Reported measurements

formula & method & unit cell \\
\hline
PH6NO2 (Cmme) & experiment & a = 7.482 Å, b = 11.536 Å, c = 3.942 Å, 8.51 Å³ per atom \\
LiVSi2O6 (C2/c) & experiment & 10.33 Å³ per atom \\
Ga2MnPd (Fm-3m, powder) & experiment & a = 6.063 Å \\
SrMnO3 (P63/mmc, ceramic, 6H hexagonal perovskite, 300 K) & experiment & a = 5.444 Å, c = 13.456 Å \\
Hg3Se2F2 (I213) & experiment & a = 8.387 Å \\
Ba3Si4P6 (P21/m) & experiment & 23.99 Å³ per atom \\
Bi2Te2Se (R-3m, powder) & experiment & a = 4.281 Å, c = 29.922 Å \\
NH10ZnC3O3Cl3 (P21, 293 K) & experiment & 11.69 Å³ per atom \\
Ba3SiI2 (Fddd) & experiment & a = 10.057 Å, b = 14.064 Å, c = 29.526 Å \\
KY3F10 (Fm-3m, 293 K) & experiment & a = 11.544 Å, 13.74 Å³ per atom \\
Ba0.7Sr0.3RuO3 (P63/mmc, 6-layer polytype) & experiment & a = 5.675 Å, c = 13.994 Å \\
Ce4Se3O4 (Amm2) & experiment & b = 4.048 Å \\